With a gap of 1.07 eV, LaOMnAs is a semiconductor.

The conduction band of Ba2As2S5 lies 2.02 eV above its valence band.

As0.7P0.3 is known to have a gap of approximately 0.28 eV.

BaPd2As2 is a metal (Eg = 0 eV).

AgAsSe2 possesses a gap of about 0.9 eV.

UAs2 has no gap: it is a metal.